Consider KSnAs, which has a bandgap of 0.65 eV.

K3Cu3Th2S7 exhibits a bandgap of 2.49 eV.